Energy gap
- Cs3Bi1.2Sb0.8Br9: 2.47 eV
- Ba₂Sb₂O₂S₃: 2.78 eV
- Ga0.832In0.168As0.134Sb0.866: 0.56 eV
- cobalt triantimonide (CoSb₃): 0.23 eV